What is the band gap of KZn₂BO₃Cl₂? It is 6.39 eV.

Ni₃B is a metal, with no band gap.

What is the band gap of Ba₂Mg(BO₂)₆? It is approximately 6.97 eV.

B₂S₃ is characterized by a band gap of 3.7 eV.